| Compound | $E_g$ (eV) |
|---|---|
| LuRh5 | 0 |
| Rh3Y7 | 0 |
| RhBe2 | 0 |
| rhodium diphosphide (RhP2) | 1.0 |